How wide is the forbidden gap in Ba₃Sc₂Cu₂S₂O₅? It's 3.27 eV.

NaSc(SeO₃)₂ is an insulator whose forbidden gap is about 5.5 eV.